[lab-measured] La2H3Se (P-3m1, powder, 298 K): unit cell = a = 4.14 Å, c = 6.96 Å